| Compound | $E_g$ (eV) |
|---|---|
| Cu1.97Zn0.98Ge0.09Si0.93Se4 | 2.04 |
| KLaGeS4 | 3.4 |
| Li2SrGeS4 | 3.75 |
| Li0.9Zn0.1Ge1.9Ga0.1N3 | 3.72 |